Measured properties

| composition | value [In fraction x of the cation sites], lab-measured |
|---|---|
| InTe (Fm-3m, polycrystal): In fraction x in Ge1-xInxTe below which the room-temperature structure turns from rock salt to rhombohedral, so that rock-salt InTe (made under high pressure) stays cubic until about 88% of its In is replaced by Ge; the two phases coexist from x = 0.08 to 0.14 | 0.12 |